The band gap of YVSe2O8 (2.7 eV) is narrower than that of PMN (Pb3MgNb2O9) (3.41 eV).

The accepted value for the band gap of Pb4(BO3)2SO4 is around 3.65 eV.

Consider lanthanum oxyiodide, which has a band gap of 4.82 eV.

Sr2ScO3F (Eg = 5.38 eV) is an insulator.

Take the band gap of K2Fe4O7 to be 1.44 eV.